formula & method & value [Sn atoms per 8b site] \\
\hline
In2O3 (Ia-3, powder): Fraction of the 8b cation sites occupied by Sn in reduced In2O3 with 2.9 cation % Sn overall, uncertainty 0.03; the 24d sites hold 0.01, so Sn prefers 8b & experiment & 0.09 \\